| Crystal | Band gap (eV) |
|---|---|
| Hf5Ge3 | 0 |
| CaMnGe2O6 | 3.44 |
| CoGeTe | 0.6 |
| Cu1.96Zn0.99Ge0.28Si0.74Se4 | 1.86 |